The bandgap is 0 eV for Tl2Mo6Se6, 0 eV for Mo3Re, 3.08 eV for AgLu(MoO4)2, 0 eV for PrMo6S8, 2.63 eV for Ag2Mo2O7, 2.7 eV for Sr2ZnMoO6, 0 eV for MoP, 2.2 eV for NiMoO4 (C2/m), 0 eV for MoAl3 and 3.5 eV for Y2Mo4O15.